Pb2MoO5 is a wide-gap material with a band gap of around 4.25 eV.

MoRe is a metal ($E_g$ = 0 eV).

CsMoO3(IO3) ($E_g$ = 3.1 eV) is a wide-gap material.

MoC is a metallic conductor, and has no band gap.

The band gap of Mo3Tc is 0 eV, as it is metallic.

Sr2MgMoO6 exhibits a band gap of about 2.7 eV.

MoAs2 has a band gap of 0 eV. It is a metal.

MoRh2 has no band gap: it is a metal.

CdMo6S8 is metallic, so its band gap is 0 eV.

MoP is a metal ($E_g$ = 0 eV).